CdSiO3
Energy gap: 5.1 eV

Sb4Br2O5
Energy gap: 3.4 eV

KBiFe2O5
Energy gap: 1.6 eV

SrCrO4
Energy gap: 2.44 eV